Bandgap
- CdAg2(PS3)2: 2.49 eV
- Cd0.99Be0.01Te: 1.53 eV
- cadmium indium sulfide: 2.28 eV
- Cu2CdGeS1.6Se2.4: 1.61 eV
- ZnCd4Te5: 1.64 eV
- CeRh2Si2: 0 eV
- CeAlPd: 0 eV
- CeCoIn5: 0 eV
- CePd2Al3: 0 eV
- CePtSi: 0 eV